Experimental results

As measured, Cd(IO3)2 (P212121, 298 K) is found to have a unit cell of a = 5.588 Å.